Values from experiment

composition, source, magnetic order
"EuSnP (P4/nmm, tetragonal NbCrN-type)", measured, antiferromagnetic
"NbFeTe2 (P21/c, powder, monoclinic HT phase)", measured, ferromagnetic
"GdSi2Pt2 (P4/nmm, modulated, with k = (1/3, 1/3, 1/2), by neutron diffraction)", measured, antiferromagnetic
"ErCl3 (C2/m, in two 120° triangular sublattices that form opposite helices, down to 45 mK, by neutron diffraction, on a powder and a single crystal)", measured, antiferromagnetic
"Gd2InNi2 (Cmmm, of the Gd moments, down to 1.9 K, by magnetic and heat-capacity measurements, for Gd)", measured, antiferromagnetic
"PrOs4Sb12 (Im-3, down to about 1 K, by magnetic susceptibility, on single crystals)", measured, none
"BaFe12O19 (P63/mmc, M-type hexaferrite (magnetoplumbite))", measured, ferrimagnetic
"CCr2PrSi2 (P4/mmm, of the Pr moments, with the Cr moments apparently ordered too, down to 2 K, for Pr)", measured, ferromagnetic
"Cu2Cl2O (Fddd, in an incommensurate spiral, by neutron diffraction, at low temperature)", measured, antiferromagnetic
"MnSe (Fm-3m, in a type-II pattern, at low temperature)", measured, antiferromagnetic
"ScMn4Al8 (I4/mmm, down to 4.2 K, by ac magnetic susceptibility, on a polycrystal)", measured, none
"Yb2O3 (Ia-3, in a non-collinear pattern, at low temperature)", measured, antiferromagnetic
"YFe2Si2 (I4/mmm, by magnetic measurements)", measured, none
"SeCuO3 (P21/c, monoclinic Cu(SeO3)-III)", measured, antiferromagnetic
"CeRh2As2 (P4/nmm, in an A-type pattern with an incommensurate modulation, by nuclear quadrupole resonance, on a single crystal)", measured, antiferromagnetic
MgNi3C (Pm-3m), measured, none
"Cr2Te3 (P-31c, hexagonal NiAs-derived with ordered Cr vacancies)", measured, ferromagnetic
"KCuF3 (I4/mcm, in an A-type pattern, at low temperature)", measured, antiferromagnetic
"UCoGe (Pnma, orthorhombic TiNiSi type)", measured, ferromagnetic
"TbNi2P2 (I4/mmm, of the Tb moments, with k = (1/2, 0, 1/2), by neutron diffraction, on a powder, at low temperature, for Tb)", measured, antiferromagnetic
"CeAuBi2 (P4/nmm, tetragonal P4/nmm, 2.8 K)", measured, antiferromagnetic
"LuMn6Ge6 (P6/mmm, in a helical pattern, at 2 K)", measured, antiferromagnetic
"DyRh2Si2 (I4/mmm, of the Dy moments, in a type I pattern, by neutron diffraction, on a powder, at low temperature, for Dy)", measured, antiferromagnetic
"MoF3 (R-3c, in a G-type pattern, at low temperature)", measured, antiferromagnetic
"Fe16Si7U6 (Fm-3m, a Pauli paramagnet, by magnetic susceptibility)", measured, none
"FeBr3 (R-3, in an A-type pattern, at 4.8 K, by neutron diffraction, on a single crystal)", measured, antiferromagnetic
"PrPd2Si2 (I4/mmm, at 2 K, by magnetisation and heat capacity, on a polycrystal)", measured, antiferromagnetic
"Mn2PtPd (P4/mmm, L1_0 (CuAu-I type), Pt/Pd disordered, cell setting, 296 K)", measured, antiferromagnetic
"Fe3H6KO14S2 (R-3m, k = (0, 0, 3/2), by neutron diffraction, on a powder, at low temperature)", measured, antiferromagnetic